Values from experiment

By experiment, one obtains for GdGa (Cmcm, polycrystal, 295 K) a unit cell of a = 4.34 Å, b = 11.02 Å, c = 4.11 Å.
By experiment, one obtains for Cu2SnS0.9Se2.1 (Cc) a unit cell of b = 11.79 Å.
Measurements on CePO4 (P21/c) yield a unit cell of 12.5 Å³ per atom.
Measurements on Ba5Gd8Co4O21 (I4/m, 298 K) yield a unit cell of a = 13.9 Å, c = 5.77 Å, 14.7 Å³ per atom.
Measurements on Zr0.987Hf0.013SSe (P-3m1) yield a unit cell of c = 6.05 Å.
By experiment, one obtains for Pu2Co (P-62m) a unit cell of a = 7.76 Å, c = 3.65 Å.
Measurements on C7H6F2IN (P21/c, 123 K) yield a unit cell of 12.4 Å³ per atom.
By experiment, one obtains for Ca12Be17O29 (F-43m) a unit cell of a = 14.02 Å, 11.9 Å³ per atom.
By experiment, one obtains for LiNi2P3O10 (P21/m, 298 K) a unit cell of 10.6 Å³ per atom.
Measurements on BaCl2O8 (Fddd, 298 K) yield a unit cell of a = 7.29 Å, b = 11.69 Å, c = 14.3 Å, 13.8 Å³ per atom.
Measurements on C6H7O3N3 (P21/c, 173 K) yield a unit cell of 9.5 Å³ per atom.
By experiment, one obtains for SrMnGe (P4/nmm, powder) a unit cell of c = 7.48 Å.
Measurements on Gd6FeBi2 (P-62m, 270 K) yield a unit cell of a = 8.36 Å, c = 4.23 Å, 28.4 Å³ per atom.
By experiment, one obtains for CuCrSe2 (R3m, powder) a unit cell of a = 3.68 Å, c = 19.39 Å.
Measurements on Mg3Pd (P63cm, 293 K) yield a unit cell of a = 7.99 Å, c = 8.42 Å, 19.4 Å³ per atom.
Measurements on MnSbRu2 (Fm-3m, powder) yield a unit cell of a = 6.2 Å.